Table 2. Band-gap energy of some solids
Material	Eg (eV)
hafnium nitride (HfN)	0
Ba2Si5N8	4.43
lanthanum tungsten nitride	1.2
LiSi2N3	6.4